| Crystal | $E_g$ (eV) |
|---|---|
| silver orthomolybdate (Ag₂MoO₄) | 3.38 |
| AgMnO₂ | 1.43 |